Reported measurements

| formula | value [GPa per at.% Cr], measured |
|---|---|
| Ti3Al (P63/mmc, polycrystal): Rise in the nanoindentation hardness of Al-rich alpha2 Ti3Al per at.% of dissolved Cr, between Ti-40Al and Ti-38.9Al-2.2Cr (positive means harder; the site of Cr was not determined) | 0.2 |